The forbidden gap in Lu₂S₃ amounts to around 3.18 eV. The forbidden gap of Cd(LuS₂)₂ (2.5 eV) is narrower than that of AgLu(MoO₄)₂ (3.08 eV). Lu0.5Tm0.5VO4 is a wide-gap material whose forbidden gap is approximately 3.66 eV. The forbidden gap in Cs2NaLu0.995Ce0.005Br6 amounts to 6.46 eV. AgLu has no forbidden gap: it is a metal. Lu is a metal (Eg = 0 eV). Ba₃Lu₄O₉ possesses a forbidden gap of approximately 5.64 eV. Lu0.5Ho0.5VO4 has a 3.68 eV forbidden gap. The forbidden gap of LuVO₄ is around 3.8 eV.